Another example is CsAu(IO₃)₄, with a band gap of approximately 2.6 eV. Eg(CsCdAuS₂) = 3.06 eV. It takes about 2.2 eV to lift an electron across the band gap of Cs₂TeBr₆. Cs₂AgTlCl₆ exhibits a band gap of 1.96 eV. The band gap of Cs₂SnI₂Cl₂ (2.62 eV) is narrower than that of CsIO₂F₂ (4.5 eV).